What is the bandgap of Cd2GaAgS4? It is around 2.28 eV. E_g(Ba2ZnS3) = 3.18 eV. Going from BaZrS3 to Tl3PS4, the bandgap rises from 1.81 eV to 2.2 eV.